Band gap
- Bi2Sn2O7: 2.75 eV
- C8H22N2OBi2I8: 1.91 eV
- RbBiS2: 1.36 eV
- SrBi2Ta2O9: 4.0 eV
- LaBiSSeO: 0.5 eV
- BiNi: 0 eV